{"formula": "Os2C6SO6 (P-1)", "source": "experimental", "unit cell": "17.24 Å³ per atom"}
{"formula": "C18H12 (P-1, powder, 295 K)", "source": "experimental", "unit cell": "a = 6.064 Å, b = 7.943 Å, c = 12.65 Å"}
{"formula": "CH6O5N6 (Pc)", "source": "experimental", "unit cell": "9.83 Å³ per atom"}
{"formula": "GaMo4Se8 (F-43m, 100 K)", "source": "experimental", "unit cell": "a = 10.165 Å, 20.20 Å³ per atom"}
{"formula": "CaB2H4O6 (C2/c)", "source": "experimental", "unit cell": "8.18 Å³ per atom"}
{"formula": "CuCN9H7 (C2/c, 293 K)", "source": "experimental", "unit cell": "9.27 Å³ per atom"}
{"formula": "C8H8CoF4O8 (P-1, 293 K)", "source": "experimental", "unit cell": "9.97 Å³ per atom"}
{"formula": "RbEr2AsS7 (C2/c, monoclinic, C2/c setting)", "source": "experimental", "unit cell": "a = 23.399 Å, b = 5.418 Å, c = 16.867 Å"}
{"formula": "CaCO3 (R-3c)", "source": "experimental", "unit cell": "a = 4.99 Å, c = 17.068 Å, 12.27 Å³ per atom"}
{"formula": "C14H22I2N2O4PtS2 (P-1, 293 K)", "source": "experimental", "unit cell": "11.92 Å³ per atom"}
{"formula": "NiSnF6 (R-3, powder)", "source": "experimental", "unit cell": "c = 13.76 Å"}
{"formula": "CH5N7 (C2/c, 296 K)", "source": "experimental", "unit cell": "a = 4.975 Å, b = 15.704 Å, c = 7.038 Å"}
{"formula": "Ni(HO)2 (P-3m1, powder)", "source": "experimental", "unit cell": "a = 3.126 Å, c = 4.605 Å"}
{"formula": "C6H4Br5Mo2S4 (R-3, 100 K)", "source": "experimental", "unit cell": "a = 16.809 Å, c = 14.753 Å, 19.10 Å³ per atom"}
{"formula": "K2NaAlF6 (Pa-3)", "source": "experimental", "unit cell": "a = 8.09 Å, 13.24 Å³ per atom"}
{"formula": "La2Zn5Pb (Cmcm, 200 K)", "source": "experimental", "unit cell": "a = 4.555 Å, b = 16.837 Å, c = 9.172 Å, 21.98 Å³ per atom"}